Laboratory data

As measured, SrTa2Bi2O9 (Cmc21) is found to have a unit cell of a = 24.98 Å, b = 5.534 Å, c = 5.531 Å, 13.65 Å³ per atom.

As measured, Fe2O3 (P41212, powder, tetragonal vacancy-ordered maghemite (gamma), 300 K) is found to have a unit cell of a = 8.346 Å, c = 25.027 Å.

As measured, YCo5 (P6/mmm) is found to have a unit cell of a = 4.951 Å, c = 3.975 Å.

MgPd2 (Pnma, powder) was studied experimentally, and its unit cell equals a = 5.442 Å, b = 4.167 Å, c = 8.013 Å.

BaMnBiF (P4/nmm, powder) was studied experimentally, and its unit cell equals a = 4.538 Å, c = 9.893 Å.

TiGe2 (Fddd) was studied experimentally, and its unit cell equals a = 5.03 Å, b = 8.594 Å, c = 8.864 Å, 15.97 Å³ per atom.

As measured, Ca1.16Sr0.84SnGe2 (Pbam) is found to have a unit cell of a = 7.81 Å, b = 14.78 Å, c = 4.57 Å.

As measured, NiS1.57Se0.43 (Pa-3, 12 K) is found to have a unit cell of a = 5.733 Å.

Sr3CuPtO6 (C2/c, monoclinically distorted K4CdCl6-type) was studied experimentally, and its unit cell equals a = 9.34 Å, c = 6.68 Å.

Ca6Si6O19 (P-1) was studied experimentally, and its unit cell equals 14.18 Å³ per atom.

C11H12O5 (P1, 291 K) was studied experimentally, and its unit cell equals 9.26 Å³ per atom.

As measured, Ba4LiNb3O12 (P63mc) is found to have a unit cell of a = 5.803 Å, c = 19.076 Å, 13.91 Å³ per atom.

Cs5Mo21S23 (P63/m, 293 K) was studied experimentally, and its unit cell equals a = 9.353 Å, c = 29.292 Å, 22.64 Å³ per atom.

Ba2PrPaO6 (Fm-3m, powder) was studied experimentally, and its unit cell equals a = 8.862 Å.

As measured, Mg2ZnSb2 (P-3m1) is found to have a unit cell of a = 4.448 Å, c = 7.205 Å.

ZrPd2In (Fm-3m, polycrystal) was studied experimentally, and its unit cell equals a = 6.536 Å.

Cu2CoSnSe4 (I-42m, powder, 295 K) was studied experimentally, and its unit cell equals a = 5.671 Å, c = 11.33 Å.

As measured, Sm3Ni6Ga2 (Im-3m) is found to have a unit cell of a = 8.978 Å.

Na2SrMnV2O8 (P21/c, 293 K) was studied experimentally, and its unit cell equals 13.29 Å³ per atom.

AgI (F-43m) was studied experimentally, and its unit cell equals a = 6.504 Å.

CeNi4.5Ga0.5 (P6/mmm) was studied experimentally, and its unit cell equals a = 4.91 Å, c = 4.044 Å.

As measured, P2WO7 (Pa-3) is found to have a unit cell of a = 7.95 Å, 12.56 Å³ per atom.

C12H14CuN4O4 (P-1, 296 K) was studied experimentally, and its unit cell equals 9.49 Å³ per atom.

As measured, LiCaAlF6 (P-31c) is found to have a unit cell of a = 5.007 Å, c = 9.642 Å, 11.63 Å³ per atom.